| Crystal | $E_g$ (eV) |
|---|---|
| BaLa₂Ti₃O₁₀ | 3.33 |
| Pb₂Pd(SeO₃)₂Cl₂ | 1.96 |
| PdCoO₂ | 0 |
| Ca₂Nb₂O₇ | 4.3 |
| H₂O | 7.4 |
| DyMn₂O₅ | 1.78 |